Table 1. Band gap of some solids
Material	$E_g$ (eV)
SrRu4Sb12	0
SrGe2O3S2	3.73
Ba0.5Sr0.5Nb2O6	3.4
SrSn(PO4)2	3.76
Sr0.98Ba0.02SnO3	3.97
SrPd2Sb2	0